Consider MnGa2S4, which has a band gap of approximately 3.47 eV.

MnGe is metallic, so its band gap is 0 eV.

MnBi is a metal ($E_g$ = 0 eV).

Sm2Mn3Sb4S12 ($E_g$ = 1.5 eV) is a semiconductor.